MoH2Te2O8 is characterized by an energy gap of around 3.39 eV.

Y2Mo4O15 has an energy gap of around 3.5 eV.

Mo is a metal (E_g = 0 eV).

LiMo6S8 has an energy gap of 0 eV. It is a metal.

Mo6I2S6 is a metal (E_g = 0 eV).

Consider CsLiMoO4, which has an energy gap of 4.2 eV.